The forbidden gap in Ba₃GeO amounts to 0.58 eV. Ba₃In₂O₆'s forbidden gap is approximately 2.8 eV. The forbidden gap in Ba₅(BO₃)₃F amounts to approximately 5.3 eV. What is the forbidden gap of BaMo₆Se₈? It has none, as it is a metal. For BaIrO₃, the forbidden gap is around 0.15 eV. The forbidden gap in BaLa₂ZnO₅ amounts to approximately 4.7 eV. Ba₂YNbO₆ is a wide-gap material whose forbidden gap is around 3.8 eV. The forbidden gap of BaNb₂O₆ is around 3.77 eV. The forbidden gap of BaGe₃ is 0 eV, as it is metallic. Take the forbidden gap of BaMgF₄ to be 9.5 eV.